Experimental results

Experiment gives Ba4Si23 (Pm-3n, from the specific heat, on a polycrystal) a superconducting temperature of 8.1 K.
Experiments find that La7Pd3 (P63mc, from the heat capacity's jump, on a polycrystal) has a superconducting temperature of 1.45 K.
Experiments find that NbPS (Immm) has a superconducting temperature of 13 K.
Experiments find that LuPd2Sn (Fm-3m, by transport measurements) has a superconducting temperature of 3.05 K.